Values from experiment

Experiments find that BaBiSe3 (P212121, powder, orthorhombic BaBiSe3 type, diffuse reflectance, 300 K) has a band gap of 0.9 eV.
Experiment gives SnBr2 (Pnma, powder, diffuse reflectance, 300 K) a band gap of 3.4 eV.
Experiment gives In6S7 (P21/m, intrinsic dark conductivity) a band gap of 0.75 eV.
Experiment gives Pb0.9Sn0.1Se (Fm-3m, magneto-optical Landau level spectroscopy, 4.2 K) a band gap of 0.04 eV.
Experiments find that TiO2 (I41/amd, anatase, ARPES, 20 K) has a band gap of 3.47 eV.
Experiment gives KNb3O8 (Cmcm, film, UV-visible absorbance) a band gap of 3.9 eV.
Experiment gives Ni0.971Zn0.029O (Fm-3m, film, optical transmission) a band gap of 3.8 eV.
Experiments find that AgSbO3 (C2/c, powder, spectroscopic ellipsometry) has a band gap of 1.9 eV.